| Material | Energy gap (eV) |
|---|---|
| YTiO3 | 1.0 |
| KLaTiO4 | 4.09 |
| CeTi2O6 | 2.7 |
| CaLa2Ti3O10 | 3.4 |